Se (P3121) | lab-measured | elastic constant C12 6.6 GPa